Values from experiment

[lab-measured] Cr2GaN (P63/mmc, a spin-density wave, at low temperature): magnetic order = antiferromagnetic
[lab-measured] DyH2 (Fm-3m, from the heat capacity, at low temperature): magnetic order = antiferromagnetic
[lab-measured] As2CeNi2 (I4/mmm, of the Ce moments, at low temperature, for Ce): magnetic order = antiferromagnetic
[lab-measured] FeCO3 (R-3c, calcite type): magnetic order = antiferromagnetic
[lab-measured] RuBr3 (R-3, powder, BiI3-type honeycomb, 3 K): magnetic order = antiferromagnetic
[lab-measured] EuPtSi3 (I4mm, tetragonal BaNiSn3-type, 2 K): magnetic order = antiferromagnetic
[lab-measured] YCrO4 (I41/a, at low temperature): magnetic order = antiferromagnetic
[lab-measured] HoRhSi (Pnma, in a collinear pattern, at 1.5 K, by neutron diffraction): magnetic order = antiferromagnetic